Band gap
- EuO: 1.12 eV
- BaNb2O6: 3.77 eV
- CaTa4O11: 4.4 eV
- Ba2V2O7: 3.09 eV